CsLa₂Ti₂NbO₁₀
Energy gap: 3.85 eV

Mn₂O₃
Energy gap: 0.45 eV

PbSbO₂I
Energy gap: 2.48 eV

ScV0.2P0.8O4
Energy gap: 4.18 eV